The accepted value for the band gap of Li2BaGeSe4 is about 2.4 eV. NbSe2 is a metal, with no band gap. What is the band gap of Tl0.8In0.8Sn0.2Se2? It is 1.79 eV. E_g(Cu2EuGeSe4) = 1.74 eV.